Measured properties

- CuCr2O4 (I41/amd, powder, 300 K): bulk modulus (experimental) 152 GPa
- Na2CuF4 (P21/c, powder): bulk modulus (experimental) 46.1 GPa
- RbCl (Fm-3m): bulk modulus (experimental) 16.2 GPa
- Ir0.26Os0.05Pt0.31Rh0.23Ru0.15 (Fm-3m): bulk modulus (experimental) 300 GPa
- Fe0.71Ni0.29 (Fm-3m, 298 K): bulk modulus (experimental) 111.9 GPa
- ReB2 (P63/mmc, polycrystal, 300 K): bulk modulus (experimental) 317 GPa
- AsS (P21/c): bulk modulus (experimental) 10.5 GPa
- Ni2SiO4 (Fd-3m): bulk modulus (experimental) 233 GPa
- CoH2SO5 (C2/c, 295 K): bulk modulus (experimental) 53 GPa
- ZnP2 (P43212): bulk modulus (experimental) 62.91 GPa
- MgSiO3 (Pnma, powder, orthorhombic perovskite, 300 K): bulk modulus (experimental) 259.5 GPa
- Ce2O3 (P-3m1, powder): bulk modulus (experimental) 111 GPa